| Material | Bandgap (eV) |
|---|---|
| CsGaSe₃ | 2.17 |
| cadmium selenochromite (CdCr₂Se₄) | 1.3 |
| Zr₂SeC | 0 |
| NaSbSe₂ | 1.3 |
| Tl₂SnSe₃ | 1.3 |
| Ag₂SnSe₃ | 0.81 |
| In₄SnSe₄ | 1.6 |
| CdLa₂O₂Se₂ | 3.3 |
| Cu₂CeSe₃ | 0.22 |
| PrMo₆Se₈ | 0 |